Measured properties

formula	value (experimental) [eV per unit strain]
ZnO (P63mc): Valence-band shear deformation potential D6 of wurtzite ZnO (Bir-Pikus Hamiltonian): couples the upper valence bands to the crystal-field split-off band under tensor shear strain e_xz between the c axis and a basal direction (e_xz is half the change of the right angle, in radians). Only the magnitude was measured; the minus sign is assigned. It is a band coupling, not a linear slope of the gap	-2.88
ZnO (P63mc): Valence-band shear deformation potential D6 of wurtzite ZnO (Bir-Pikus Hamiltonian): couples the upper valence bands to the crystal-field split-off band under tensor shear strain e_xz between the c axis and a basal direction (e_xz is half the change of the right angle, in radians). Only the magnitude was measured; the minus sign is assigned. It is a band coupling, not a linear slope of the gap	-2